Cu3O4V is a semiconductor with an energy gap of approximately 1.17 eV.

How wide is the energy gap in Ba2ThCu2S5? It's 1.86 eV.

GaCuO2 (Pna21) is a semiconductor whose energy gap is approximately 1.47 eV.

For Cu2SrGeS4, Eg = 2.8 eV.

Another example is Cu2.95SbSe4, with an energy gap of approximately 0.29 eV.

The valence and conduction bands of RbHfCuS3 are separated by around 1.7 eV.